Cd4P2Cl3
Band gap: 2.21 eV

NaCl
Band gap: 8.7 eV

CsPbBr0.6Cl2.4
Band gap: 2.79 eV

Nb2CCl2
Band gap: 0 eV

CsCl
Band gap: 8.3 eV

CsPbBr2.7Cl0.3
Band gap: 2.36 eV